Measured properties

When CaTi4(CuO4)3 (Im-3, polycrystal, 298.15 K) is measured, the standard entropy is 368.4 J/(mol K).
When FeAg2SnS4 (I-42m, 298 K) is measured, the standard entropy is 319 J/(mol K).
When Se (P3221, 298.15 K) is measured, the standard entropy is 42.27 J/(mol K).
When B0.857143O0.142857 (R-3m, 298.15 K) is measured, the standard entropy is 5.621 J/(mol K).